Experimental results

Task: give the experimental result for Sr2La2Ni(WO6)2 (R-3, powder, 2 K).
Answer: saturation moment per atom 0.1016 μB

Task: give the experimental result for CaIr0.7Pt0.3O3 (Cmcm, 5 K).
Answer: saturation moment per atom 0.0048 μB